{"formula": "UMoO6 (P21/c)", "source": "measured", "unit cell": "16.2 Å³ per atom"}
{"formula": "K2NaCa2TiSi7HO20 (P-1)", "source": "measured", "unit cell": "12.9 Å³ per atom"}
{"formula": "C8H11O4 (P-1, 293 K)", "source": "measured", "unit cell": "9.8 Å³ per atom"}
{"formula": "Nb1.0575Cr1.8228Re0.1197 (Fd-3m)", "source": "measured", "unit cell": "a = 7.01 Å"}
{"formula": "KCuSe (P63/mmc)", "source": "measured", "unit cell": "c = 9.54 Å"}
{"formula": "BaTm2Te4 (Pnma, 153 K)", "source": "measured", "unit cell": "a = 13.57 Å, b = 4.41 Å, c = 16 Å"}
{"formula": "Na5Cr3F14 (P21/c, 293 K)", "source": "measured", "unit cell": "12.5 Å³ per atom"}
{"formula": "Ba3In2O5Ag2Se2 (I4/mmm, powder, layered 32522 type)", "source": "measured", "unit cell": "a = 4.26 Å, c = 28.88 Å"}
{"formula": "La7Ni3 (P63mc, polycrystal, 295 K)", "source": "measured", "unit cell": "a = 10.14 Å, c = 6.47 Å"}
{"formula": "C7H7ClCoN2O4 (C2/c, 295 K)", "source": "measured", "unit cell": "10.5 Å³ per atom"}
{"formula": "FeSi (P213)", "source": "measured", "unit cell": "a = 4.48 Å"}
{"formula": "LiZnPO4 (Cc)", "source": "measured", "unit cell": "12.0 Å³ per atom"}
{"formula": "In2.67S3.85Se0.15 (Fd-3m)", "source": "measured", "unit cell": "a = 10.79 Å"}
{"formula": "C4H4I (P21/c, 89 K)", "source": "measured", "unit cell": "12.9 Å³ per atom"}
{"formula": "NaVO2 (C2/m, powder, 20 K)", "source": "measured", "unit cell": "a = 5.22 Å, b = 2.98 Å, c = 5.65 Å"}
{"formula": "Ce2CdSe2O2 (P42/nmc, 293 K)", "source": "measured", "unit cell": "a = 4.03 Å, c = 18.55 Å, 21.5 Å³ per atom"}
{"formula": "Zn4B6O13 (I-43m, 220 K)", "source": "measured", "unit cell": "a = 7.47 Å, 9.1 Å³ per atom"}
{"formula": "NaB6H6 (P21/c, 293 K)", "source": "measured", "unit cell": "10.1 Å³ per atom"}
{"formula": "LiAl0.1Zn0.9 (Fd-3m)", "source": "measured", "unit cell": "a = 6.22 Å"}
{"formula": "Mg3P4H28N2O24 (P-1)", "source": "measured", "unit cell": "8.5 Å³ per atom"}
{"formula": "KLi3PbO4 (P-1)", "source": "measured", "unit cell": "a = 6.97 Å, b = 5.93 Å, c = 5.93 Å"}
{"formula": "H7C6IO3 (P21, 298 K)", "source": "measured", "unit cell": "11.4 Å³ per atom"}
{"formula": "Cr1.8Fe0.2O3 (R-3c)", "source": "measured", "unit cell": "a = 4.97 Å, c = 13.6 Å"}
{"formula": "Eu0.93K0.07Mn2As2 (P-3m1, doped, trigonal CaAl2Si2-type, 300 K)", "source": "measured", "unit cell": "a = 4.28 Å, c = 7.24 Å"}